Values from experiment

Researchers measured C12H14N2O2S4 (P21/c, 296 K) and found that its unit cell is a = 13.8 Å, b = 8.15 Å, c = 7.03 Å. When Sr3V1.8Mo0.2O8.1 (R-3m, 295 K) is measured, the unit cell is a = 5.64 Å, c = 20.08 Å. Researchers measured Dy2TeO2 (I4/mmm) and found that its unit cell is a = 3.92 Å, c = 12.4 Å, 19.1 Å³ per atom. When SmN (Fm-3m, powder) is measured, the unit cell is a = 5.05 Å. Researchers measured C10H8Cl2MnN2 (Pban, 150 K) and found that its unit cell is a = 11.64 Å, b = 11.96 Å, c = 3.68 Å, 11.1 Å³ per atom. When GaMo4Se8 (F-43m) is measured, the unit cell is a = 10.16 Å. Researchers measured C12H8F12I2N2 (P-1, 90 K) and found that its unit cell is a = 5.32 Å, b = 7.04 Å, c = 13.41 Å. Researchers measured Cu2GeTe3 (Imm2, powder) and found that its unit cell is c = 5.93 Å. When Cs4Ti3S14 (C2/c, 153 K) is measured, the unit cell is 26.7 Å³ per atom. Researchers measured H18PdC6N2Cl4 (P-1, 298 K) and found that its unit cell is 10.5 Å³ per atom. When C8H12CuN6O12 (P-1, 296 K) is measured, the unit cell is 9.6 Å³ per atom. When C9H7N3OS (P-1, 298 K) is measured, the unit cell is 11.0 Å³ per atom. Researchers measured Zr4Ni2H9 (P-1, 298 K) and found that its unit cell is 8.8 Å³ per atom. Researchers measured PbBi4Te7 (P-3m1, powder, hexagonal layered, alternating Bi2Te3 and PbBi2Te4 blocks, 300 K) and found that its unit cell is a = 4.46 Å, c = 24.16 Å. When Sn2H12C4Cl2O (P21/c) is measured, the unit cell is 12.9 Å³ per atom. Researchers measured CdI2O6 (P212121) and found that its unit cell is a = 5.58 Å, b = 5.86 Å, c = 17.47 Å, 15.9 Å³ per atom.